ZnCe6Si2S14 is a semiconductor with an energy gap of about 1.8 eV.

Mn0.47Zn0.53SiN2 ($E_g$ = 3.8 eV) is a wide-gap material.

Zn0.83Cd0.17Se exhibits an energy gap of about 2.49 eV.

With an energy gap of around 1.99 eV, ZnCd2Se3 is a semiconductor.

Take the energy gap of Sr2ZnTeO6 to be 4.14 eV.

Zn0.51Mn0.49Ga2Se4 exhibits an energy gap of approximately 2.38 eV.